Table 6. Band gap of some solids
Material	E_g (eV)
RbTiPO₅	3.35
Bi₄Ti₃O₁₂	3.1
Ti₄MnBi₂	0
MgTi(NiSb)₂	0.22
Gd₂TiZnO₆	3.8
CdTiO₃	2.8